K2SnAs2S6
Bandgap: 1.89 eV

As0.72P0.28
Bandgap: 0.17 eV

Ag3AuTe2
Bandgap: 0.58 eV

AuGa2
Bandgap: 0 eV

Cu3Au
Bandgap: 0 eV

rubidium tetrachloroaurate(III)
Bandgap: 2.37 eV